The band gap is 0.23 eV for AsP, 2.22 eV for Cu6PS5Cl, 1.9 eV for Si4P4Ru and 0 eV for HfRuP.